Ag2In2SiSe6 has a 1.68 eV band gap.

Eg(AgGaSnSe4) = 1.7 eV.